Some typical values of the gap are 2.0 eV for CsCuCe2S6, 0 eV for AgMo6S8, 2.16 eV for K2Sn2S8 and 2.91 eV for Ba4Ge3S9Cl2.